The bandgap in Sr2ZnMoO6 amounts to 2.7 eV. Sr2InO3CuSe and Sr2ZnTeO6 have bandgaps of 1.88 and 4.14 eV, respectively. SrLa4Ti4O15 is a wide-gap material. Its bandgap is 3.82 eV.